C2CoTh has a band gap of 0 eV. It is a metal. BaC6 has a band gap of 0 eV. It is a metal.